Energy gap
- SnS2: 2.2 eV
- ScTlS2: 1.51 eV
- Na6CdS4: 2.92 eV
- Cu2MnSnS4: 1.59 eV
- Rb2Sn2S8: 2.16 eV
- Sr2CoGe2S6O: 2.77 eV
- CaIn2S4: 1.98 eV
- LaS0.513Se0.487F: 2.35 eV
- K2Hg3Ge2S8: 2.7 eV
- SnS0.4Se1.6: 1.41 eV